Laboratory data

formula	value (lab-measured) [K]
EuO (Fm-3m): Ferromagnetic Curie temperature of Eu1-xBaxO with x = 0.074 of the Eu replaced by Ba (pure EuO: 69 K)	58.5
MnSb (P63/mmc, polycrystal): Ferromagnetic Curie temperature (approximate) of undoped MnSb, the reference for the Cr-substituted series Mn1-xCrxSb (x = 0)	600
LiNiO2 (R-3m, powder): Approximate temperature of cooperative collinear Jahn-Teller ordering in ion-exchanged LiNiO2: monoclinic C2/m below it and rhombohedral R-3m above it, with an apparently second-order transition	400
FeTe (P63/mmc, nanostructure, 30 nm): Ferromagnetic ordering (Curie) temperature of the unchanged hexagonal NiAs-type (P63/mmc) FeTe, 30 nm thick plate; tetragonal P4/nmm plates of similar thickness in the same study are instead antiferromagnetic below about 70 K	220
FePt (P4/mmm, film, 50 nm): Ferromagnetic Curie temperature of L1_0 Fe27Cu28Pt45 (28 at.% Cu, replacing Fe); it falls almost linearly with Cu content from 695 K in Cu-free Fe55Pt45	327
CrPdO2 (R-3m): Neel temperature of PdCrO2, below which the Cr spins order in a commensurate 120-degree antiferromagnetic structure	37.5
RbCdF3 (Pm-3m): Structural (octahedral-tilt) transition temperature of RbCdF3 with 50% of the Rb replaced by K: the highest of five successive transitions	268
Ni (Fm-3m, polycrystal): Ferromagnetic Curie temperature of the fcc solid solution with 50% of the Ni replaced by Co (Ni0.5Co0.5); it is raised from 628 K in pure Ni, measured in the same work	1117
Mn2In2O7 (Fd-3m, powder): Ferromagnetic Curie temperature of pyrochlore In2Mn2O7 (Mn spins order parallel below it), as quoted from Troyanchuk et al. 1988	132
Cr2CuS4 (Fd-3m, polycrystal): Ferromagnetic Curie temperature with 30% of the Cu replaced by Zn, Cu0.7Zn0.3Cr2S4 (420 K without Zn in the same work)	380
Mn(BiTe2)2 (R-3m): Neel temperature (A-type antiferromagnetic order) of MnBi2Te4 with 20% of the Mn replaced by Pb, down from 23.0 K in the undoped crystal	18
CoPt (P4/mmm, nanostructure): Curie temperature (ferromagnetic to paramagnetic) of chemically ordered L1_0 CoPt nanoparticles	727
SrTiO3 (Pm-3m): Coefficient A in the ferroelectric ordering temperature Tc = A (x - 0.002)^(1/2) of Sr1-xPbxTiO3, for Pb fractions x from 0.002 to 0.05 on the Sr site; Pb induces ferroelectric order and Tc rises with x	440
MnSe (Fm-3m, powder): Néel temperature (antiferromagnetic order, fcc type II) of rock-salt MnSe with 10% of the Se replaced by Te; it falls smoothly with more Te, to 118 K at 40%	132
Ca(FeAs)2 (I4/mmm): Tetragonal-orthorhombic structural transition temperature, on warming, of CaFe2-xNixAs2 with x = 0.006 (0.3% of Fe replaced by Ni); 172 K when undoped	166
Mn3PdN (Pm-3m, powder): Néel temperature: first-order transition from the paramagnetic state to antiferromagnetic order on cooling, with an abrupt structural change	285
Ca(FeAs)2 (I4/mmm): Tetragonal-orthorhombic structural transition temperature, on warming, of CaFe2-xNixAs2 with x = 0.020 (1% of Fe replaced by Ni); 172 K when undoped	146
MnCoGe (P63/mmc, powder): Temperature at which orthorhombic Pnma transforms to hexagonal P63/mmc on heating, with 14% of Co replaced by Ni; it falls as Ni is added, up to about 50% Ni	370
SiNi (Pnma, polycrystal): Melting temperature of MnP-type NiSi at 12 ± 2 GPa, the triple point with the FeSi-type (B20) phase and the liquid where its melting curve ends (±100 K; the source takes 1275 K at ambient pressure)	1550
CaFe(SiO3)2 (C2/c, powder): Néel temperature of the antiferromagnetic ordering of the Fe2+ spins (peak in the heat capacity)	34.5
Te2Mo (P21/m): Temperature at which the stacking transition from monoclinic 1T' into orthorhombic Td begins on cooling, in MoTe2 with about 54% of the Mo replaced by W	480
MgB2 (P6/mmm): Superconducting transition temperature of Mg1-xScxB2 with 27% of the Mg replaced by Sc (nominal x = 0.27), down from 30 K at x = 0.12	6
CaCl2 (Pnnm): Temperature of the second-order ferroelastic transition of CaCl2 between the low-temperature orthorhombic Pnnm structure and the high-temperature tetragonal rutile structure (P42/mnm)	491
La (P63/mmc): Temperature at which the linear thermal expansion coefficient of La in the fcc structure (instead of dhcp, P63/mmc) reaches its most negative value in the normal state; measured from 1.5 to 40 K	18